Experimental results

CoSi (P213): EXAFS Debye-Waller factor (mean-square spread of the distance, thermal plus static) of the nearest Co-Co pair at room temperature with 5% of the Si in CoSi replaced by Ge; absolute value, +/-0.3, up from 3.2 in pure CoSi by measurement -> value 3.9 1e-3 A^2